| Crystal | Eg (eV) |
|---|---|
| IrCr3 | 0 |
| CrB2 | 0 |
| PbCrO4 | 2.3 |
| CrVO4 | 2.6 |
| ZnCr2Se4 | 1.28 |
| CrSbS3 | 0.9 |